- Bi2O3 (P21/c): unit cell (lab-measured) 16.5 Å³ per atom
- LiHS (Pmc21): unit cell (lab-measured) a = 6.15 Å, b = 3.94 Å, c = 7.83 Å, 15.8 Å³ per atom
- SrTmCuSe3 (Cmcm, 293 K): unit cell (lab-measured) a = 4.06 Å, b = 13.45 Å, c = 10.44 Å
- Ba2LaC3O9F (P21/m): unit cell (lab-measured) 13.7 Å³ per atom
- PbZnVO(PO4)2 (Pbca, powder, orthorhombic layered vanadium phosphate): unit cell (lab-measured) a = 8.76 Å, b = 9.07 Å, c = 18.07 Å
- Fe2C9O9 (P63/m): unit cell (lab-measured) a = 6.45 Å, c = 15.98 Å, 14.4 Å³ per atom
- CoCO3 (R-3c): unit cell (lab-measured) a = 4.66 Å, c = 14.96 Å, 9.4 Å³ per atom
- Sr2TaFeO6 (P21/c): unit cell (lab-measured) 12.6 Å³ per atom
- C14H10O4S4 (P21/c, 233 K): unit cell (lab-measured) b = 10.83 Å
- TmNiSb (F-43m, half-Heusler (MgAgAs-type)): unit cell (lab-measured) a = 6.24 Å
- B (Pnnm, powder, orthorhombic gamma-B28): unit cell (lab-measured) a = 5.05 Å, b = 5.62 Å, c = 6.99 Å
- Dy4Ni10.80In20.20 (C2/m): unit cell (lab-measured) a = 22.52 Å, b = 4.31 Å, c = 16.6 Å
- YbRu2Ge2 (I4/mmm, powder, tetragonal ThCr2Si2 type, 300 K): unit cell (lab-measured) a = 4.21 Å, c = 9.76 Å
- SmInRh (P-62m): unit cell (lab-measured) a = 7.51 Å, c = 3.98 Å, 21.6 Å³ per atom
- ScFeGe (P-62m, hexagonal Fe2P-type): unit cell (lab-measured) a = 6.54 Å, c = 3.89 Å
- C3H5ON (P21/c, 290 K): unit cell (lab-measured) 8.6 Å³ per atom
- BaEr2CuO5 (Pnma): unit cell (lab-measured) a = 12.14 Å, b = 5.65 Å, c = 7.11 Å, 13.5 Å³ per atom
- Cu5B2Pd5 (F-43m): unit cell (lab-measured) a = 10.53 Å
- Ho5Pt2In4 (Pbam, polycrystal, 295 K): unit cell (lab-measured) c = 3.61 Å
- ScMn6Ge6 (P6/mmm, powder, 1.5 K): unit cell (lab-measured) a = 5.17 Å, c = 8.09 Å
- YMn2.4Zn13.56Al6.04 (Fd-3m, doped, cubic CeCr2Al20-type, 300 K): unit cell (lab-measured) a = 14.15 Å
- Pd0.1Ag0.9 (Fm-3m): unit cell (lab-measured) a = 4.05 Å
- TmPO4 (I41/amd, powder, zircon): unit cell (lab-measured) a = 6.82 Å, c = 5.98 Å
- Tl2S (R3): unit cell (lab-measured) a = 12.12 Å, c = 18.18 Å